| Crystal | E_g (eV) |
|---|---|
| Ga0.2In1.8Se3 | 1.98 |
| Li3GaP2 | 2.18 |
| TlGaS2 | 2.45 |
| Mn2CoGa | 0 |